The band gap of RbPb2Cl2Br3 is about 3.62 eV. CuTeBr has a wider band gap (1.4 eV) than BiBr (0.22 eV). CsPbBr2Cl has a 2.57 eV band gap. For ScBr3, Eg = 3.5 eV. Cs2SnCl4.86Br1.14 (Eg = 4.03 eV) is a wide-gap material.